Laboratory data

composition, source, value [cm-1/GPa]
"V4GaS8 (F-43m, 295 K): Shift of the 134 cm-1 F2 Raman mode of cubic GaV4S8 per GPa of hydrostatic pressure (not uniaxial stress); negative means it softens on compression", experimental, -0.1
"ZnGa2Se4 (I-4, defect chalcopyrite, 300 K): A2 (second A mode), linear coefficient at zero pressure", experimental, 3.38
"ScVO4 (I41/amd, powder): Pressure coefficient dω/dP of the ν4(B1g) VO4 bending Raman mode (494.1 cm-1 at ambient pressure) of zircon-type ScVO4, hydrostatic compression to about 8 GPa; positive means the frequency rises with pressure", experimental, 2.62
"PbWO4 (I41/a, scheelite, 300 K): R(Eg) at 193 cm-1", experimental, 4.2
"GeO2 (P3221, powder): Pressure slope of the frequency of the E Raman mode at 583 cm-1 (TO; same slope listed for its 595 cm-1 LO partner) of quartz-type GeO2 (positive = stiffens under compression)", experimental, 8.2
"Sb2S3 (Pnma, powder, orthorhombic Pnma, 300 K): B1g(5), linear coefficient below 5 GPa", experimental, -1.1
"Bi2Se3 (R-3m): Hydrostatic pressure coefficient of the Eg(2) Raman mode at 5.0 GPa (153.5 cm-1 there), still in the rhombohedral phase, room temperature; positive means the mode stiffens under compression", experimental, 2.3
"As2S3 (P21/c, monoclinic alpha (orpiment), 300 K): Bg(2) mode at 69 cm-1", experimental, 10.5
"La2(WO4)3 (C2/c, powder, alpha, modulated scheelite-type, 300 K): Ag lattice mode at 98 cm-1", experimental, 0.69
"ZnFe2O4 (Fd-3m, spinel, 300 K): F2g(2), 355 cm-1", experimental, 4.01
"CuBiSeO (P4/nmm, powder): Pressure coefficient of the upper A1g Raman mode (176.0 cm-1 at ambient pressure) under quasi-hydrostatic compression, not biaxial strain; positive means the frequency rises with pressure", experimental, 1.35
"TiO2 (P42/mnm, doped, rutile, 10 K): O-H stretch of interstitial H+, uniaxial stress tensor component perpendicular to the O-H bond", experimental, 60